Hg₄BiS₂Cl₅
Band gap: 2.52 eV

diyttrium trichloride
Band gap: 1.14 eV